It takes 2.7 eV to lift an electron across the bandgap of AgGaS₂.

The bandgap of Ba₂ThS₆ is about 2.46 eV.

RbBiGeS₄ exhibits a bandgap of 2.23 eV.

LaS is a metallic conductor, and has no bandgap.